Measured properties

ZnCO3 (R-3c, powder): Zero-pressure isothermal bulk modulus, -V dP/dV, from a Birch-Murnaghan fit (K0' fixed at 4) to the room-temperature cell volume between 0 and about 8 GPa by measurement -> value 124 GPa
SnO2 (P42/mnm): Pressure at which rutile SnO2 undergoes the second-order transition to the orthorhombic CaCl2-type phase on compression by measurement -> value 11.8 GPa
V (Im-3m, 300 K): Zero-pressure bulk modulus K0 = -V dP/dV of vanadium, from an AP2 equation-of-state fit to room-temperature volumes up to 118 GPa (K' = 3.58, V0 fixed at 13.82 A^3 per atom; the fit spans the bcc phase and its slight rhombohedral distortion above 40 GPa, with no volume jump) by measurement -> value 158.9 GPa
HgF2 (Fm-3m, powder): Zero-pressure bulk modulus K0 = -V dP/dV of cubic fluorite HgF2, from an equation-of-state fit to its volume decrease under pressure (fitted zero-pressure cell volume 168.6 cubic angstroms; the phase lasts to about 4.7 GPa) by measurement -> value 94.4 GPa
NaMgF3 (Pnma, powder, 295 K): Pressure at which Pnma perovskite NaMgF3 transforms to Cmcm post-perovskite on compression at room temperature: upper end of the observed 28 to 30 GPa interval by measurement -> value 30 GPa
ZrO2 (Fm-3m, nanostructure): Pressure at which nanocrystalline tetragonal zirconia appears to have fully become the ideal cubic fluorite structure on compression at room temperature (continuous transformation starting at 8 GPa) by measurement -> value 30 GPa
TiC (Fm-3m, powder): Zero-pressure isothermal bulk modulus K0 = -V dP/dV of the cubic phase at 300 K, fitted to its quasi-hydrostatic volume compression with a pressure derivative of 6.5 by measurement -> value 235 GPa
Os (P63/mmc, powder, 300 K): Zero-pressure isothermal bulk modulus K0 = -V dP/dV, from a third-order Birch-Murnaghan fit (K0' = 4.0) to the volume decrease under hydrostatic pressure up to 75 GPa at 300 K by measurement -> value 411 GPa
Ga2O3 (R-3c, powder): bulk modulus of the high-pressure Rh2O3(II)-type (Pbcn) phase of Ga2O3, with its pressure derivative fixed at 4 by measurement -> value 271 GPa
Li3P (P63/mmc, powder, hexagonal Na3As-type to cubic Li3Sb-type, 300 K): P63/mmc to Fm-3m on compression by measurement -> value 6 GPa
HfB2 (P6/mmm, powder): Resistance of the cell volume to hydrostatic pressure, K0 = -V dP/dV at zero pressure (positive means the volume shrinks under pressure), from a third-order Birch-Murnaghan fit, with K0' = 3.38, to the hydrostatic pressure-volume curve up to 50 GPa by measurement -> value 282 GPa
CaF2 (Fm-3m, 300 K): Pressure at which fluorite CaF2 transforms to the cotunnite (Pnma) structure on compression at 300 K by measurement -> value 9.6 GPa